Laboratory data

formula	unit cell (experimental)
Tb2Al3Si2 (C2/m)	19.12 Å³ per atom
Li4GeO4 (Cmcm, polycrystal)	b = 7.365 Å
Gd4B3C4 (P-1, 293 K)	14.27 Å³ per atom
TePH15C6Br2 (P21/c, 173 K)	11.81 Å³ per atom
Bi6Cl3O7F (Pnma)	a = 20.105 Å, b = 3.892 Å, c = 15.432 Å, 17.76 Å³ per atom
K2FeNiC6N6 (Fm-3m)	a = 9.96 Å, 15.44 Å³ per atom
K2NaH5C6O7 (P-1, 300 K)	11.25 Å³ per atom
YCo3B2 (P6/mmm)	a = 5.032 Å, c = 3.025 Å
ReH8Br6N2 (Fm-3m)	a = 10.392 Å, 16.50 Å³ per atom
C16H20Cl2N2O6 (C2/c, 180 K)	a = 17.844 Å, b = 5.425 Å, c = 19.596 Å
Nb2SB0.4C0.6 (P63/mmc, 293 K)	a = 3.298 Å, c = 11.52 Å
HCNO (C2/c, 293 K)	10.08 Å³ per atom
H3CN2O (C2/c, 295 K)	7.32 Å³ per atom
Mg2Al4Si5O18 (Cccm)	a = 9.715 Å, b = 17.071 Å, c = 9.344 Å, 13.36 Å³ per atom
NaMnAs (P4/nmm)	a = 4.206 Å, c = 7.077 Å, 20.87 Å³ per atom
DyCo2B2C (I4/mmm, 295 K)	a = 3.51 Å